Laboratory data

Li3P (P63/mmc, powder): Pressure derivative of the bulk modulus of hexagonal Li3P, dB/dP = 6 ± 2 at zero pressure, under all-round compression (not biaxial strain); positive means the crystal stiffens when compressed | measured | value 6 GPa per GPa